SrNi₅As₃
Band-gap energy: 0 eV

Ni₃B
Band-gap energy: 0 eV

HfNiSn
Band-gap energy: 0.49 eV

NiCl₂
Band-gap energy: 4.7 eV